Some typical values of the energy gap are 0 eV for Ir₂Y₃, 2.88 eV for Y₃GaS₆, 0.2 eV for YCrB₄, 0 eV for YS, 2.54 eV for CsHgYSe₃, 0 eV for YGa₂, 0 eV for YRh₄B₄, 0 eV for YCo₉Si₄, 0 eV for YPtIn and 0 eV for YPt₂B₂C.